Ho2Al3Si2 is a metal, with no energy gap.

With an energy gap of 4.35 eV, Si3(BiO3)4 is a wide-gap material.